SiBiTe3
Band-gap energy: 0.25 eV

Co2Ge3Te3
Band-gap energy: 0.77 eV

CuTe2Br
Band-gap energy: 1.2 eV

CsBi4Te6
Band-gap energy: 0.1 eV

Al2Te3
Band-gap energy: 2.5 eV

Cd(InTe2)2
Band-gap energy: 1.15 eV

AgTe
Band-gap energy: 0.73 eV

HfS1.81Te0.19
Band-gap energy: 0.88 eV

Te2Pd
Band-gap energy: 0 eV

CuTeCl
Band-gap energy: 1.4 eV